Some typical values of the band gap are 1.65 eV for CsHgSbSe3, 1.93 eV for Hg3Te2I2, 1.05 eV for Cd4HgTe5, 0.86 eV for HgIn2Te4, 4.13 eV for mercury(II) sulfate (HgSO4) and 2.7 eV for mercury(II) bromide iodide (HgIBr).